Band gap
- Tc3Mo: 0 eV
- Be22Tc: 0 eV
- ZnSe0.5Te0.5: 2.3 eV
- Pu2TeO2: 0.65 eV